Some typical values of the band gap are 2.05 eV for ZrV₂O₇, 0 eV for Zr₅Si₃, 0 eV for Zr₃Pb, 0 eV for Zr₅Sn₃, 0 eV for ZrAs and 4.5 eV for BaZr0.8Sn0.2O3.